Zn₂In₂O₅ has a bandgap of 2.9 eV.

For indium phosphide (InP), the bandgap is about 1.35 eV.

The bandgap is 1.98 eV in calcium indium sulfide (CaIn₂S₄), against 0.64 eV in Ga0.938In0.062As0.059Sb0.941.